The band gap of Ti3N4 (0.93 eV) is narrower than that of CaMg2AlN3 (3.54 eV). Li3N and AlN have band gaps of 2.2 and 6.2 eV, respectively. Ca2InN is a metal ($E_g$ = 0 eV). Sn3N4 has a 1.55 eV band gap. BaHfN2 is a semiconductor with a band gap of 2.17 eV. LaCo2AsN has a band gap of 0 eV. It is a metal. MnAs3H4S6N is known to have a band gap of 2.08 eV. What is the band gap of Ni3CuN? It has none, as it is a metal.